| Compound | Bandgap (eV) |
|---|---|
| FeCr2O4 | 2.5 |
| AgCrSe2 | 0.5 |
| CrO3 | 2.0 |
| Cr23C6 | 0 |
| ErCrO3 | 3.28 |
| CsNiI3 | 1.47 |